composition & method & value [GPa] \\
\hline
CoF2 (P42/mnm, rutile, 300 K): rutile to CaCl2-type (Pnnm), second order & experiment & 3.6 \\
Ti3GeC2 (P63/mmc, powder): Approximate pressure at which a shear-induced structural transformation (alpha to beta Ti3GeC2) begins under non-hydrostatic compression (not biaxial strain); it is not seen up to 51 GPa under quasi-hydrostatic loading & experiment & 26.6 \\
Zr (P63/mmc): Hydrostatic pressure at which annealed hcp (alpha) Zr begins to transform to the omega phase on compression (about 5.9 GPa; the transformation is complete at about 10.9 GPa) & experiment & 5.9 \\
InSe (C2/m, powder): Zero-pressure bulk modulus B0 = -V dP/dV from the fall of volume under pressure (V0 = 207 A^3, B0' = 5.4), from one equation of state for monoclinic InSe and the tetragonal phase it continuously becomes near 19 GPa & experiment & 44 \\